SmInO3 is a wide-gap material. Its band gap is 4.12 eV. How wide is the band gap in BaCoSO? It's approximately 1.3 eV. What is the band gap of Ca3Mn2O7? It is about 1.29 eV. The band gap in HgSO4 amounts to 4.13 eV. GdFe2BiO6 and Sr2GaO3CuSe have band gaps of 1.8 and 1.86 eV, respectively. Sr2Ti0.6Mn0.4O4 is known to have a band gap of 1.8 eV. Another example is Pb0.4Ca0.3Sr0.3MoO4, with a band gap of 3.4 eV. Gd2Sn2O7 has a 4.9 eV band gap. With a band gap of about 1.8 eV, Ag2GeO3 is a semiconductor.